Band gap
- indium monosulfide (InS): 1.9 eV
- Ga1.8In0.2O3: 4.36 eV